The conduction band of EuAgSeF lies about 2.11 eV above its valence band. Ce(AgGe)2 is a metal (E_g = 0 eV).